| Crystal | Gap (eV) |
|---|---|
| NaBiO₃ | 2.6 |
| AgPbBiSe₃ | 0.48 |
| BiOBr0.875I0.125 | 2.0 |
| Bi₃SbO₇ | 2.71 |